Take the band gap of Li₂BaSnSe₄ to be around 2.18 eV. E_g(LiLa₃GeS₇) = 3.02 eV. Li0.031Ni0.969O's band gap is around 3.84 eV. LaMnO₃ is known to have a band gap of approximately 1.1 eV.